Bandgap
- Mn5Si3: 0 eV
- Mn2Au: 0 eV
- Mg0.457Mn0.543SiN2: 3.6 eV
- Zn0.51Mn0.49Ga2Se4: 2.38 eV
- Ni3Mn: 0 eV
- manganese(II) carbodiimide: 3.4 eV
- EuMn2P2: 0.68 eV
- calcium manganite: 1.55 eV
- Mn2Al3: 0 eV
- Rb2MnP2Se6: 2.41 eV